The valence and conduction bands of Ba₂InO₃F are separated by about 4.28 eV. Ni₃TeO₆ and Ba₃(VO₄)₂ have band gaps of 2.6 and 3.8 eV, respectively. Zn₂BHO₄ has a wider band gap (5.33 eV) than Cr₂O₃ (3.4 eV). HoNbO₄ has a wider band gap (4.93 eV) than CaLa₄Ti₄O₁₅ (3.79 eV). How wide is the band gap in Bi₁₂TiO₂₀? It's 3.1 eV. The band gap of LaTiO₃ is around 0.2 eV. Sr₂ZnCu₂(SO)₂ is characterized by a band gap of 2.7 eV.